Table 8. Band gap of some solids
Material	Eg (eV)
Ga4Pb4GeS12	2.35
CuSbPbS1.5Se1.5	1.06
Y6Si2.5S14	2.4
copper germanium sulphide (Cu2GeS3)	1.59